Measured properties

CsPb2Br5 (I4/mcm, layered tetragonal, 300 K): B0', third-order Birch-Murnaghan | lab-measured | value 9.3 1
MgO (Fm-3m, powder, B1 halite (rocksalt)): K' with KT0 fixed to 160.2 GPa, earlier static compression to 52 GPa | lab-measured | value 3.99 1
CaS (Fm-3m): Volume of rock-salt CaS at 40 GPa, the B1-B2 transition pressure, as a fraction of its zero-pressure volume (V/V0) | lab-measured | value 0.73 1
CuGeO3 (Pmma): Exponent alpha of the magnetic susceptibility, proportional to T^(-alpha) below 20 K, in CuGeO3 with 1% of the Cu (not Ge) replaced by Fe, where neither spin-Peierls nor antiferromagnetic order is seen down to 1.8 K | lab-measured | value 0.35 1
BaO2 (I4/mmm, powder, 300 K): Relative volume change ΔV/V of BaO2 on going from I4/mmm to Cmmm at the first-order transition near 33.6 GPa, room temperature (negative: Cmmm is smaller, by 7%) | lab-measured | value -0.07 1
MnSi (P213, polycrystal): Solubility limit of Ge in B20 MnSi at ambient pressure after annealing at 1073 K, as the fraction x of Si replaced in MnSi(1-x)Ge(x) | lab-measured | value 0.144 1
CuSbS2 (Pnma): Pressure derivative K' = dK/dP of the bulk modulus of Pnma CuSbS2 (positive means stiffening), from a third-order Birch-Murnaghan fit to cell volume up to 10.7 GPa (K0 = 49 GPa) | lab-measured | value 6.9 1
MnHO2 (P21/c): Pressure derivative of the bulk modulus, dK/dP at zero pressure (positive: stiffens under compression), from a third-order Birch-Murnaghan fit to 10.1 GPa at room temperature with K0 = 91(3) GPa | lab-measured | value 7 1
Sr(FeAs)2 (I4/mmm, powder, 295 K): Axial ratio c/a of SrFe2As2 in the collapsed tetragonal phase above about 10 GPa hydrostatic pressure, down from about 3.15 at ambient pressure (room temperature, approximate) | lab-measured | value 2.65 1
TiOCl (P21/m, low-pressure spin-Peierls phase, 6 K): B0' from Murnaghan fit (printed with unit GPa, dimensionless) | lab-measured | value 8 1
MgF2 (P42/mnm, 295 K): Pressure derivative of the adiabatic bulk modulus (Reuss average), dK_S/dP, of rutile-type MgF2 at room temperature, from data between ambient pressure and 7.4 GPa; positive means it stiffens under hydrostatic pressure (K_S = 105.1 GPa at zero pressure) | lab-measured | value 4.14 1
PbF2 (Pnma): Static dielectric constant of PbF2 in the cubic fluorite structure instead of Pnma (approximate; the fluorite phase's own value, not a difference between the phases) | lab-measured | value 30 1
CuI (F-43m, 10 K): Mode Grüneisen parameter of the zone-centre LO phonon at 10 K, -dln(frequency)/dln(V) (positive means the mode stiffens under pressure), from hydrostatic pressure shifts up to about 2 GPa with a bulk modulus of 40.3 GPa | lab-measured | value 1.8 1
Mg2SiO4 (Imma): Pressure derivative of the adiabatic bulk modulus, dK/dP (K0 = 170 GPa), from single-crystal elastic constants measured up to 14 GPa; positive means stiffening under pressure | lab-measured | value 4.3 1
Mg (P63/mmc, polycrystal, 295 K): ratio of a polycrystal's electrical resistance at a nearly hydrostatic pressure of 10,000 kgf/cm2 (0.98 GPa) to that at 1 atm, at room temperature, not corrected for the change of the sample's dimensions | lab-measured | value 0.953 1
Tl (P63/mmc, powder, 295 K): Axial ratio c/a of hcp Tl at 3.4 GPa and room temperature; it rises under pressure from 1.596 at ambient pressure, the c axis being less compressible than the a axis | lab-measured | value 1.61 1